How wide is the band gap in BiCuSeO? It's about 0.8 eV. The accepted value for the band gap of CaFeSeO (Pnma) is about 1.83 eV. Bi2Te2.1Se0.9 exhibits a band gap of approximately 0.33 eV. Na₄SnSe₄ exhibits a band gap of around 2.17 eV. With a band gap of around 0.1 eV, Hf0.3Ti0.7Se2 is a narrow-gap material. Another example is K₄GeSe₄, with a band gap of 2.46 eV. Take the band gap of KHfCuSe₃ to be 1.3 eV. Consider Gd1.05Sc0.95Se3, which has a band gap of 1.2 eV. For BaGdCuSe₃, the band gap is approximately 1.96 eV. The accepted value for the band gap of InCuSeS is around 1.2 eV.